Table 1. Energy gap of some solids
Material	$E_g$ (eV)
HgIn₂Te₄	0.86
SrHgGeSe₄	2.42
HgI	2.37
Hg₂Nb₂O₇	1.8
CsHgNCl₂O₃	3.1
Ag₂HgSnS₄	1.38